$E_g$(Al0.08In1.92Se3) = 1.8 eV. Consider Ga₄SnSe₇, which has an energy gap of around 2.55 eV.